LaOCuSe
Gap: 2.8 eV

Bi₄MoWO₁₂
Gap: 2.59 eV

MnO₂ (β)
Gap: 0.26 eV

Nd₂O₃
Gap: 4.6 eV

Bi₄Cl₃IO₄
Gap: 2.24 eV

RbZn₂BO₃Cl₂
Gap: 6.26 eV